Some typical values of the band gap are 1.55 eV for EuCu2SnSe4, 1.7 eV for Eu2CuO4, 1.63 eV for EuScCuS3, 0 eV for EuCu5, 4.3 eV for Eu2O3 and 0 eV for EuAuIn.